Eg(LiNb0.75Ta0.25O3) = 4.1 eV. Ag2Ta4O11 has a wider band gap (3.9 eV) than Cu3TaSe4 (2.35 eV). Sr2Ta2O7 is characterized by a band gap of around 4.6 eV. Consider TaIrGe, which has a band gap of about 1.64 eV. For Ta3Pd3Te14, the band gap is zero. PbS3Ta is a metal, with no band gap. Ta2C has no band gap: it is a metal. Ta2Al is a metal (Eg = 0 eV). Ta has a band gap of 0 eV. It is a metal.